What is the forbidden gap of CePd2In? It has none, as it is a metal.

How wide is the forbidden gap in Ba2GdInSe5? It's 2.24 eV.

$E_g$(KInSnS4) = 2.3 eV.

Ga0.8In1.2Se3 possesses a forbidden gap of around 2.19 eV.

The forbidden gap of Li2In2GeS6 is 3.45 eV.

The conduction band of LiIn(IO3)4 lies 4.27 eV above its valence band.